MnSi
Band gap: 0 eV

Sr₃SiO
Band gap: 0.84 eV

Ir₄Lu₅Si₁₀
Band gap: 0 eV

Ba1.9Eu0.1MgSi2O7
Band gap: 6.89 eV

Ce₄Si₃S₁₂
Band gap: 2.38 eV

SiP
Band gap: 1.71 eV

BaSiN₂
Band gap: 4.1 eV

Cu₂CdSiS₄
Band gap: 2.45 eV

Tb₂Al₃Si₂
Band gap: 0 eV

K₃Ta₃Si₂O₁₃
Band gap: 4.1 eV